The energy gap of Ho4O4Se3 (1.34 eV) is narrower than that of holmium ferrite (2.07 eV).